Another example is SbSI, with a bandgap of 1.84 eV. In0.14Ga0.86Sb has a bandgap of 0.55 eV. CuSbPbS1.5Se1.5 ($E_g$ = 1.06 eV) is a semiconductor. What is the bandgap of Ga0.6In0.4Sb? It is 0.4 eV. For Sn3Sb2, the bandgap is zero. The bandgap of Ga0.878In0.122As0.113Sb0.887 is 0.58 eV.